Ca5Bi2(NH)2 exhibits a gap of 0.94 eV.

With a gap of approximately 3.55 eV, Ca3V2O8 is a wide-gap material.